Measurements on TmSeF (P63/mmc, powder) yield a unit cell of a = 4.05 Å, c = 17.52 Å. Measurements on KPO3 (Pnma) yield a unit cell of a = 4.54 Å, b = 5.89 Å, c = 12.8 Å, 17.1 Å³ per atom.